Cu2BaSnSe3S
Gap: 1.55 eV

Ba3In2O5Cu2S0.5Se1.5
Gap: 1.44 eV

Ba2Cd(BO2)6
Gap: 4.59 eV

BaTi4O9
Gap: 3.7 eV